It takes approximately 1.0 eV to lift an electron across the band gap of LaOBiS2. For LiNbO3, the band gap is approximately 4.0 eV. LaOMnAs is a semiconductor whose band gap is about 1.07 eV. Zn3V2TeO10 has a wider band gap (2.96 eV) than BaPd(SeO3)2 (2.15 eV). Another example is LiLu(MoO4)2, with a band gap of 3.58 eV. For Nd4Se3O4, Eg = 1.87 eV. Gd3Al5O12 is characterized by a band gap of 5.87 eV. Another example is SmInO3, with a band gap of 4.12 eV. Ca2GeGa2S6O (Eg = 3.15 eV) is a wide-gap material.